| composition | value [pm per unit Cl fraction x], measured |
|---|---|
| SrClF (P4/nmm): Linear slope of the lattice constant a with Cl fraction x in SrFCl(x)Br(1-x), for x from 0 to 1; negative means a shrinks as Cl replaces Br, so replacing all Cl by Br lengthens a by 9.2 pm | -9.2 |